Experimental results

CaTi4(CuO4)3 (Im-3, powder): Approximate Néel temperature (antiferromagnetic order of the Cu spins) of CaCu3Ti4O12 with nominally 1% of the Ti replaced by Fe; the same as for the undoped and 0.3% Fe ceramics by measurement -> value 25 K
TiAlCo2 (Fm-3m, polycrystal): Ferromagnetic Curie temperature with all the Ti of Co2TiAl replaced by Cr (end member Co2CrAl), against about 120 K reported for pure Co2TiAl by measurement -> value 330 K
Al(FeB)2 (Cmmm, powder): Curie temperature of the ferromagnetic component with Mn on 50% of the Fe sites, down from 292.4 K without Mn by measurement -> value 130 K
MnRh (Pm-3m): Curie-Weiss temperature theta of paramagnetic cubic (CsCl-type) MnRh, from chi = C/(T - theta) between about 170 and 700 K; the negative sign means net antiferromagnetic exchange by measurement -> value -260 K
RbAlF4 (P4/mbm): Temperature of the discontinuous (first-order) structural transition of RbAlF4 between P4/mbm (stable below) and P4/mmm (stable above) by measurement -> value 559.4 K
BaTiO3 (R3m, powder): Ferroelectric Curie temperature (single diffuse rhombohedral-to-cubic transition) of a nanograined ceramic with 10% of Ti replaced by Hf (x = 0.10), down from 385 K in a coarser ceramic without Hf by measurement -> value 340 K
Mn3ZnC (Pm-3m, polycrystal): Néel temperature (antiferromagnetic order) of Mn3ZnN0.96, the slightly N-deficient x = 1 end of Mn3ZnC1-xNx in which all C is replaced by N by measurement -> value 170 K
NiPS3 (C2/m, nanostructure, 1 layer): Upper magnetic transition temperature of monolayer NiPS3, assigned to a Berezinskii-Kosterlitz-Thouless transition from the paramagnet to a quasi-long-range-ordered antiferromagnetic phase; below the bulk Néel temperature of about 155 K by measurement -> value 124 K
SiNi (Pnma): Congruent melting temperature of MnP-type NiSi at a pressure of 5.5 ± 1.7 GPa (±50 K; the source takes 1275 K at ambient pressure) by measurement -> value 1443 K
Te2Mo (P21/m, film, 11 nm): Structural (stacking order) transition temperature from monoclinic 1T' to orthorhombic Td in an 11 nm thick MoTe2 flake, assigned from the resistivity maximum; lower than the bulk value of about 240 K by measurement -> value 178 K
Ni3TeO6 (R3): Néel temperature in zero field, below which the paramagnet orders as a collinear antiferromagnet (ferromagnetic ab planes stacked antiferromagnetically along c, cell doubled along c, moments along c) by measurement -> value 52.2 K
Sr2CaWO6 (P21/c, powder): Temperature at which monoclinic P21/n (P21/c) Sr2CaWO6 turns, on heating, into tetragonal I4/m in a discontinuous transition; the first of two steps towards cubic Fm-3m by measurement -> value 1130 K